Forbidden gap
- Si₄Al₂O₂N₆: 6.2 eV
- Zr₄Pd₂O: 0 eV
- Ga1.8In0.2O3: 4.36 eV
- Y₂GdSbO₇: 2.44 eV
- Bi₂O₂(BO₂(OH)): 2.85 eV
- ZnSb₂O₆: 3.38 eV
- LuFe₂O₄: 0.5 eV
- La₃Ir₃O₁₁: 0.06 eV
- NiWO₄: 2.97 eV
- Ta₂O₅: 4.0 eV